Laboratory data

Gd3SbO3 (C2/m, 293 K) | experimental | unit cell 19.30 Å³ per atom